Band gap
- CuGa0.3Al0.7O2: 2.1 eV
- AuAl₂: 0 eV
- ZrAl₂: 0 eV
- AlN: 6.2 eV
- Ni₃Al: 0 eV
- Ho₂Al₃Si₂: 0 eV
- CeAuAl₃: 0 eV
- NaAl₁₁O₁₇: 6.0 eV
- AgAl0.2Ga0.8O2: 2.31 eV
- Ar: 14.2 eV